NaYbSe2 is known to have a bandgap of around 1.9 eV. The valence and conduction bands of Bi2Te2.1Se0.9 are separated by about 0.33 eV.